Band-gap energy
- zirconium tungstate: 4.0 eV
- ZnCd3O4: 2.8 eV
- BaTeO3 (P21/m): 3.7 eV
- Nd3WO6Cl3: 3.66 eV
- Na2Nb4O11: 3.6 eV
- Sr3.00N0.92O0.060Sb1.00: 1.15 eV